Ni3Sn2S2 has a band gap of 0 eV. It is a metal. NiNb3S6 is a metallic conductor, and has no band gap. The band gap of U3Bi4Ni3 is 0.1 eV. How wide is the band gap in DyNiSb? It's around 0.13 eV. How wide is the band gap in Ni3(PO4)2? It's 4.74 eV. It takes 1.1 eV to lift an electron across the band gap of BiNiO3. What is the band gap of NiWO4? It is 2.97 eV. NbNi2Al is a metallic conductor, and has no band gap. What is the band gap of Ni(HO)2? It is approximately 3.5 eV. Ni12P5 is a metal ($E_g$ = 0 eV).